Tl2Hg3S4
Band gap: 2.05 eV

Tl3TaS4
Band gap: 2.6 eV